Consider RbHfCuSe₃, which has a bandgap of 1.2 eV.

RuSe₂ is a semiconductor with a bandgap of 0.9 eV.